Band gap
- thorium(IV) nitride: 1.7 eV
- sodium nitrite: 3.14 eV